The valence and conduction bands of Ba₂As₂Se₅ are separated by approximately 1.45 eV. BaMn₂As₂ has a bandgap of around 0.86 eV. FeAs is a metal, with no bandgap. Ba2As1.25Sb0.75S5 has a 1.82 eV bandgap. For RbZn₄As₃, the bandgap is 0.58 eV. B₁₂As₂ (E_g = 3.47 eV) is a wide-gap material. CrAsRh has a bandgap of 0 eV. It is a metal. Cu₃AsSe₄ (I-42m) is a semiconductor with a bandgap of around 0.88 eV. As₃W₂ is a metal, with no bandgap. The accepted value for the bandgap of Tl₃AsSe₃ is around 1.3 eV.